Band gap
- barium molybdate (BaMoO4): 4.43 eV
- calcium pyroniobate: 4.3 eV